How wide is the gap in pentasilver orthoperiodate? It's 1.4 eV.

Vanadium triiodide and rubidium hexaiodoplatinate(IV) (Rb2PtI6) have gaps of 0.7 and 1.33 eV, respectively.

Holmium (Ho) is a metal (Eg = 0 eV).

Holmium orthovanadate's gap is 3.79 eV.

Consider Ho4O4Se3, which has a gap of approximately 1.34 eV.

The accepted value for the gap of HoFe0.5Cr0.5O3 is about 1.94 eV.

The gap of RbHg is 0 eV, as it is metallic.

For Hg2Mg, the gap is zero.

Corrosive sublimate is characterized by a gap of 4.4 eV.